How wide is the energy gap in BaGeOS₂? It's approximately 4.43 eV.

How wide is the energy gap in HoFe0.5Cr0.5O3? It's 1.94 eV.

Zn₄B₆O₁₃ exhibits an energy gap of 5.8 eV.

The valence and conduction bands of H₄Pb₃C₄Br₄O₄ are separated by around 3.71 eV.

The accepted value for the energy gap of Zn0.76Ga0.24N0.24O0.76 is approximately 2.83 eV.

The energy gap of Cu(OH)Cl is 2.4 eV.

Ba₃Sc₂Cu₂S₂O₅ is a wide-gap material. Its energy gap is 3.27 eV.

Consider AgBiSeO, which has an energy gap of about 0.95 eV.

Consider calcium tantalum oxynitride (CaTaO₂N), which has an energy gap of 2.4 eV.

Lanthanum dititanate (E_g = 3.8 eV) is a wide-gap material.